| Material | Eg (eV) |
|---|---|
| Au₅Al₂ | 0 |
| Rb₂Au₂I₆ | 1.11 |
| AuIn | 0 |
| RbPAuSe₃ | 1.95 |